What is the band gap of NaAl(MoO4)2? It is 4.5 eV. For Ce3Al11, the band gap is zero. Lanthanum aluminum germanide (LaAlGe) is metallic, so its band gap is 0 eV. The band gap of Al2La is 0 eV, as it is metallic. How wide is the band gap in barium monoaluminate? It's about 5.8 eV. Er2Al3Si2 has a band gap of 0 eV. It is a metal.